For lanthanum rhodate (LaRhO3), the bandgap is 1.6 eV.

La2Ni2In has a bandgap of 0 eV. It is a metal.

What is the bandgap of lanthanum fluorosulfide (LaSF)? It is 2.8 eV.

For lanthanum monoselenide (LaSe), the bandgap is zero.

Lanthanum monotelluride is metallic, so its bandgap is 0 eV.

BiLa is a metallic conductor, and has no bandgap.

LaTa3O9 possesses a bandgap of around 3.87 eV.

For Sr0.97La0.03TiO3, the bandgap is approximately 3.12 eV.

What is the bandgap of lanthanum aluminum germanide (LaAlGe)? It has none, as it is a metal.

LaPt5 is metallic, so its bandgap is 0 eV.